Pb₂GeS₄ possesses a forbidden gap of about 2.29 eV. Sr₃Ge₂O₄Se₃ exhibits a forbidden gap of around 2.96 eV. Mg2Ge0.6Si0.4 is a semiconductor with a forbidden gap of 0.75 eV. The conduction band of K₄GeP₄S₁₂ lies 3.0 eV above its valence band.